CaNi3 is a metal, with no band gap.

SrNiSn3 is a metal (E_g = 0 eV).

What is the band gap of YbNi4P2? It has none, as it is a metal.

For LaNi2AsN, the band gap is zero.

Y2Ni7 is a metallic conductor, and has no band gap.

La6Ni6P17 has no band gap: it is a metal.

The band gap in HoNiSb amounts to approximately 0.15 eV.

UNi2 is a metal (E_g = 0 eV).

U3Ni3Sn4 is metallic, so its band gap is 0 eV.

CsNiI3 possesses a band gap of 1.47 eV.